HoPdBi (F-43m, half-Heusler, MgAgAs-type, 1.6 K) | lab-measured | magnetic order antiferromagnetic
NbFe2 (P63/mmc, a spin-density wave, at low temperature) | lab-measured | magnetic order antiferromagnetic